silver molybdate (Ag2MoO4)
Band gap: 3.38 eV

nickel aluminum oxide (NiAl2O4)
Band gap: 3.34 eV

titanium aluminide
Band gap: 0 eV

barium aluminum sulfide (BaAl2S4)
Band gap: 4.1 eV

AlBMo
Band gap: 0 eV

yttrium scandium aluminium garnet
Band gap: 6.0 eV